CuSe2Cl
Band gap: 1.45 eV

RbCuZrSe3
Band gap: 0.95 eV